Table 5. Band gap of some solids
Material	E_g (eV)
Mg₃Al₂Si₃O₁₂	8.7
Mg(SbO₃)₂	4.05